Some typical values of the band-gap energy are 1.5 eV for LaZnAsO, 0 eV for LaAg, 0 eV for LaRh₅ and 2.83 eV for La₃AsS₅Br₂.